MgEr₂S₄ is characterized by a forbidden gap of around 2.38 eV.

Take the forbidden gap of LaErS₃ to be 1.6 eV.